Yb(MnSb)₂
Band gap: 0.4 eV

YbPd₂Sn
Band gap: 0 eV

YbTe
Band gap: 1.8 eV

Yb₂Ni₁₂P₇
Band gap: 0 eV